Table 7. Band gap of some solids
Material	$E_g$ (eV)
cadmium aluminum sulfide (CdAl2S4)	4.2
AuAl	0
aluminum hydride (AlH3)	3.72
LiAlB14	1.82
SrAlSiH	0.63
CaAl2Si2	0